For RbTaGeS5, the gap is 1.92 eV. TlTaS3 (E_g = 0.78 eV) is a semiconductor.